How wide is the band gap in TaON (P21/c)? It's 2.4 eV. For hafnium(III) nitride (HfN), the band gap is zero.